| Crystal | Forbidden gap (eV) |
|---|---|
| RuAsS | 1.2 |
| ruthenium ditelluride | 0.25 |
| CeRu4P12 | 0.08 |
| RuSiTa | 0 |
| Ru2Ge3 (high-temperature) | 0.34 |
| EuRu4Sb12 | 0 |
| ruthenium | 0 |
| Al2Ru | 0.3 |
| Pb2Ru2O6.5 | 0 |
| Cr3Ru | 0 |